By experiment, one obtains for Cs3AuP2Se8 (Cc, powder, diffuse reflectance absorption edge, 295 K) a band gap of 2.2 eV.

By experiment, one obtains for Na3BiO4 (P2/c, powder, monoclinic) a band gap of 2.6 eV.

Measurements on Cu4TiSe4 (F-43c, film, cubic, sulvanite-related 2x2x2 superstructure, spectroscopic ellipsometry) yield a band gap of 1.1 eV.

Measurements on InSe (R3m, nanostructure, 7 layers, Photoluminescence, 300 K) yield a band gap of 1.4 eV.

Measurements on ZnAs (Pbca, diffuse reflectance) yield a band gap of 0.9 eV.

By experiment, one obtains for Ca2CdAs2 (Cmc21, UV/vis absorption) a band gap of 1.0 eV.

By experiment, one obtains for Gd2CCl2 (P-3m1, powder, layered trigonal MXene-type, UV-vis-NIR diffuse reflectance) a band gap of 0.4 eV.

By experiment, one obtains for Nd2O3 (P-3m1, optical measurement) a band gap of 4.4 eV.

By experiment, one obtains for ZnAl0.9Ga1.1O4 (Fd-3m, film, spectroscopic ellipsometry) a band gap of 5.5 eV.

Measurements on CuInSe2 (I-42d, film, tetragonal chalcopyrite, optical absorption) yield a band gap of 1.0 eV.

By experiment, one obtains for Sn2Nb2O7 (Fd-3m, powder, pyrochlore, cubic, UV-vis diffuse reflectance) a band gap of 2.2 eV.

By experiment, one obtains for Cu1.95Zn1.1Sn0.96Se4 (I-4, powder, kesterite, transient surface photovoltage spectroscopy, 173 K) a band gap of 1.0 eV.